RbPb2Br5 is a wide-gap material with a band gap of 3.51 eV.

For La3Rh4Pb13, the band gap is zero.

It takes 1.8 eV to lift an electron across the band gap of Pb5S2I6.

Au2Pb is a metal (E_g = 0 eV).

Dilead molybdate (E_g = 4.25 eV) is a wide-gap material.

What is the band gap of PbTaSe2? It has none, as it is a metal.